| compound | unit cell, measured |
|---|---|
| LaGa2 (P6/mmm) | a = 4.313 Å, c = 4.415 Å, 23.71 Å³ per atom |